For ZnAl₂S₄, $E_g$ = 3.42 eV. Consider Ga0.25Al0.75As, which has a gap of about 2.0 eV. Al₂S₃ ($E_g$ = 4.1 eV) is a wide-gap material. CuAlBr₄ exhibits a gap of 4.39 eV.